The conduction band of Tl2SiS3 lies 2.6 eV above its valence band. How wide is the band gap in indium monosulfide? It's 1.9 eV. The band gap of Dy3GaS6 is 2.8 eV. The band gap in Cu3NbS3.4Se0.6 amounts to about 2.44 eV. TlV6S8 is a metallic conductor, and has no band gap. The accepted value for the band gap of LiLaSiS4 is approximately 3.71 eV.